C24H56BiI9N4 is a semiconductor. Its bandgap is 1.58 eV. The bandgap of dilanthanum tricarbide (La2C3) is 0 eV, as it is metallic.